The band gap is 1.55 eV for EuCu2SnSe4, 1.35 eV for Hf2Se3S, 1.21 eV for GeS0.15Se0.85, 1.26 eV for Eu4O4Se3, 1.1 eV for ZrSe3, 2.2 eV for ZnGa2Se4, 1.95 eV for CdIn2Se2S2, 2.15 eV for BaPd(SeO3)2, 2.47 eV for Na2In2GeSe6 and 2.22 eV for Rb3AuP2Se8.